Measured properties

Experiments find that CePd2As2 (I4/mmm, tetragonal ThCr2Si2-type, 2 K) has a saturation moment per atom of 0.4 μB.
Experiments find that GdFe2 (Fd-3m, polycrystal, 5 K) has a saturation moment per atom of 1.309 μB.
Experiments find that PrCo1.8As2 (I4/mmm, 1.8 K) has a saturation moment per atom of 0.625 μB.
Experiment gives HoCo2B2C (I4/mmm, polycrystal) a saturation moment per atom of 1.217 μB.
Experiment gives Ba2NiReO6 (Fm-3m) a saturation moment per atom of 0.1 μB.
Experiment gives FeBr2 (P-3m1, 4.2 K) a saturation moment per atom of 1.416 μB.
Experiment gives Ca3Co1.03Mn0.97O6 (R-3c, along c) a saturation moment per atom of 0.7 μB.
Experiment gives Ca3Co2O6 (R-3c, Ca3Co2O6-type chain structure) a saturation moment per atom of 0.4364 μB.
Experiments find that FeGe (P213, film, cubic B20, 5 K) has a saturation moment per atom of 0.491 μB.
Experiments find that SrCoO3 (Pm-3m, cubic perovskite) has a saturation moment per atom of 0.5 μB.
Experiment gives Fe2.25Mn0.75Si (Fm-3m) a saturation moment per atom of 0.65 μB.
Experiments find that Mn5Si0.4P0.6B2 (I4/mcm, 5 K) has a saturation moment per atom of 0.7325 μB.
Experiments find that GdCo4B (P6/mmm) has a saturation moment per atom of 0.555 μB.
Experiment gives PrFe4As12 (Im-3, filled skutterudite, LaFe4P12 type, 0 K) a saturation moment per atom of 0.1176 μB.
Experiments find that Er(CoGe)2 (I4/mmm, in the basal plane, 1.85 K) has a saturation moment per atom of 1.6 μB.
Experiment gives Ba2NiOsO6 (P-3m1, powder, 5 K) a saturation moment per atom of 0.071 μB.